Rb2Sn2S8's energy gap is approximately 2.16 eV.

Sn2SbS1.8Se0.2I3 is characterized by an energy gap of 1.6 eV.

For Cu2CdSiS4, Eg = 2.45 eV.

The valence and conduction bands of Ag2SO3 are separated by 3.31 eV.